Band gap
- LaNi₅: 0 eV
- Ni₃Al: 0 eV
- CaNi₂: 0 eV
- NiMn: 0 eV
- CeNi₅: 0 eV
- YbNiSn: 0 eV